Some typical values of the band gap are 0 eV for cobalt (Co) and 0 eV for cobalt monogermanide (CoGe).